Some typical values of the band gap are 1.3 eV for CuIn5S8, 1.46 eV for ZrSSe, 3.8 eV for Na2SrGeS4, 1.5 eV for Sm2Mn3Sb4S12, 2.0 eV for dicerium trisulfide, 1.9 eV for SnS1.6Se0.4, 4.4 eV for calcium sulfide (CaS), 2.5 eV for Zn0.07Cd0.93S, 1.55 eV for Cu2PbGeS4 and 0 eV for lanthanum molybdenum sulfide.